Experimental results

composition, source, hole mass [m_e]
"Te (P3121, in the basal plane)", experimental, 0.108
"InP (P63mc, nanostructure, along c)", experimental, 0.81
CsPbBr3 (Pnma), experimental, 0.26
"SnSe (Pnma, orthorhombic layered, along b, 77 K)", experimental, 0.19